Ag₂SrSiS₄ is characterized by a band gap of around 2.08 eV. Mn₂Ga₂S₅ is a semiconductor. Its band gap is 1.58 eV. SrTb₂S₄'s band gap is approximately 2.88 eV. For SrEr₂S₄, E_g = 3.54 eV. Going from YbS to Rb₆(PS₅)(P₂S₁₀), the band gap rises from 1.0 eV to 2.3 eV. E_g(LaFS0.81Se0.19) = 2.53 eV. Another example is Y₂S₃, with a band gap of about 2.58 eV. For Ba₃Fe₂O₅Cu₂S₂, the band gap is approximately 1.03 eV. For GeS0.39Se0.61, E_g = 1.33 eV.